Ga₂SnTa₅ is a metal, with no forbidden gap. SbTaO₄ is a wide-gap material with a forbidden gap of around 3.7 eV.